Bandgap
- BiSnSbO₆: 2.83 eV
- Li₂La₂Ti₃O₁₀: 3.64 eV
- cobalt gallate (CoGa₂O₄): 3.55 eV
- tetravanadium heptoxide (V₄O₇): 0.15 eV